Some typical values of the band-gap energy are 1.7 eV for YVO3, 0 eV for La0.75Y0.25, 0.6 eV for YCuTe2, 0 eV for Y5Si3, 0 eV for YbFe4Sb12, 0 eV for YbCu2Si2, 4.9 eV for ytterbium sesquioxide, 1.35 eV for ytterbium monoselenide (YbSe), 0 eV for YbCu2Ge2 and 1.6 eV for LaYbS3.